compound & method & value [mol % TiS2] \\
\hline
Sc2S3 (Fddd, 1170 K): Solid-solubility limit of titanium, added as TiS2 (nominally Ti4+), in the Sc2S3 phase at 1170 K: the largest TiS2 content along the Sc2S3-TiS2 join at which the Sc2S3 structure stays single-phase, in mol % TiS2 (12 mol % is about 6.4% of the metal atoms) & experiment & 12 \\